KCl is an insulator with a band gap of about 8.5 eV.

Cs3Sb2Cl9's band gap is 3.0 eV.

The band gap of CsPbBr2.7Cl0.3 (2.36 eV) is narrower than that of RbGeCl3 (3.9 eV).